The bandgap is 0 eV for Nb3Al2N, 0 eV for MoAl2, 0.18 eV for Al2(FeSi)3, 0 eV for CeCuAl3, 3.5 eV for zinc aluminum selenide and 0 eV for NpAl2.